La2TeO6 is a wide-gap material. Its bandgap is 4.3 eV.

For LaNi2, the bandgap is zero.

La2CrO6 is a semiconductor. Its bandgap is 2.39 eV.

LaORuP is a metal ($E_g$ = 0 eV).

For La2S3, the bandgap is approximately 2.8 eV.

LaCoGe3 is a metallic conductor, and has no bandgap.